LuPO4 has a band gap of 8.27 eV.

The valence and conduction bands of Lu0.5Er0.5VO4 are separated by approximately 3.68 eV.

Lu2EuSe4 is a semiconductor with a band gap of 1.7 eV.

Li2NiSn3S8 has a 1.35 eV band gap.

For LiCaAlF6, E_g = 12.65 eV.

Li2PbGeS4 has a 2.41 eV band gap.

LiYF4 is an insulator whose band gap is 10.3 eV.

Li3Ge3Se6 has a 2.08 eV band gap.

What is the band gap of SrLiAl3N4? It is around 4.7 eV.

LiZnAs exhibits a band gap of around 1.51 eV.